Some typical values of the band gap are 0 eV for Tb2Mo3Si4 and 0.33 eV for Tb4Ti(SeO)4.